Band gap
- silver thiophosphate: 2.43 eV
- FeAgO2: 1.82 eV